AgSbO3 (ilmenite) is characterized by a band gap of 2.4 eV. Ce4Sb3 is a metal (Eg = 0 eV). The band gap is 1.84 eV in SbSeBr, against 1.0 eV in Li3Sb (hexagonal). KSb (Eg = 0.9 eV) is a semiconductor. How wide is the band gap in Sb2Os? It's 0.2 eV. For Eu3S4, Eg = 1.7 eV. ZrS3 (Eg = 2.1 eV) is a semiconductor. Li2NiSn3S8 (Eg = 1.35 eV) is a semiconductor. What is the band gap of Mn3As2H26S8N10? It is about 2.46 eV.